BaS (Fm-3m, 298 K) was studied experimentally, and its formation enthalpy equals -460 kJ/mol. Bi2WO6 (Pca21) was studied experimentally, and its formation enthalpy equals -1441 kJ/mol. As measured, CoSb3 (Im-3, 298 K) is found to have a formation enthalpy of -66 kJ/mol. As measured, Na5Al3F14 (P4/mnc, 298 K) is found to have a formation enthalpy of -7580 kJ/mol.